Consider Ba3Ge2O4Te3, which has a band gap of 2.08 eV.

The band gap of BaZnBO3F is around 5.56 eV.